The bandgap of Cd2P3Cl is approximately 1.87 eV.

Another example is Sr2ZnO2Cl2, with a bandgap of approximately 3.66 eV.

CsCdCl3 has a bandgap of 4.75 eV.

Rb2SnBr3Cl3 is a wide-gap material whose bandgap is about 3.14 eV.

It takes 4.24 eV to lift an electron across the bandgap of C16H22Cl6F2N2Sn.

The bandgap in PbBiO2Cl amounts to 2.55 eV.

The bandgap of Al2Ag2Bi2S3Cl8 (2.2 eV) is narrower than that of Pb4SCl6 (2.5 eV).

How wide is the bandgap in CrCl3? It's around 3.0 eV.

CeO2 (Eg = 3.2 eV) is a wide-gap material.